SmTe exhibits a band gap of 0.63 eV. LaTe3 is a metal, with no band gap. The band gap of AgTe3 is 0 eV, as it is metallic. AgIn5Te8 (alloy) is known to have a band gap of about 0.99 eV.